For PtSb₂, the band gap is about 0.1 eV.

Pb₉Sb₈S₂₁ has a wider band gap (1.5 eV) than PbSb₂S₄ (1.13 eV).

The band gap is 1.82 eV in KSb₅S₈, against 0.38 eV in ScNiSb.

For Ga0.6In0.4Sb, the band gap is approximately 0.4 eV.

For Sb₂Se₃, E_g = 1.2 eV.

The valence and conduction bands of TlSbP₂Se₆ are separated by 1.68 eV.

Cs3Bi1.34Sb0.66Br9's band gap is around 2.49 eV.

For Sr(ZnSb)₂, the band gap is around 0.27 eV.